The bandgap of NiZr₂ is 0 eV, as it is metallic. It takes approximately 3.78 eV to lift an electron across the bandgap of Rb₂ZrCl₄Br₂. What is the bandgap of BaZrS₃? It is 1.81 eV. The bandgap of Ni₂₁Zr₈ is 0 eV, as it is metallic. Ga₃Zr is a metal, with no bandgap. The bandgap of Ba₃Zr₂S₇ is around 1.28 eV.